SrO is an insulator with an energy gap of 5.8 eV.

E_g(Zn4B6O12Se) = 4.42 eV.